The energy gap in Bi3SbO7 amounts to approximately 2.71 eV. Consider KPbBiSe3, which has an energy gap of 0.58 eV. LaOBiS2 is a semiconductor with an energy gap of around 1.0 eV. Another example is ErV2BiO8, with an energy gap of about 2.63 eV. The conduction band of sodium bismuthate(V) lies 2.6 eV above its valence band. Rh3Bi14 has an energy gap of 0 eV. It is a metal. Bi2Ir is a metal (E_g = 0 eV). Bismuth sulfide (Bi2S3) exhibits an energy gap of 1.3 eV. GdV2BiO8 possesses an energy gap of around 2.6 eV. What is the energy gap of CaBi3? It has none, as it is a metal.